BaTiO3 (R3m, powder, in the basal plane, 175 K): Median linear compressibility -(1/L)dL/dP of the rhombohedral phase along pseudocubic [1-21], perpendicular to the polar axis, under hydrostatic pressure up to 2.5 GPa at 175 K; positive means contraction (uncertainty 0.20) | lab-measured | value 2.71 1/TPa
Si (Fd-3m, 295 K): piezoresistance coefficient π44 (off-diagonal resistivity, as a fraction of the unstressed resistivity, per unit of shear stress in the cube axes, tension being positive) of p-type silicon with 1e17 acceptors per cm3, at room temperature | lab-measured | value 1190 1/TPa